Table 4. Band gap of some solids
Material	Eg (eV)
LaN5Si3	4.5
LaZn3P3	0.4
LaIr5	0
CaLa4Ti4O15	3.79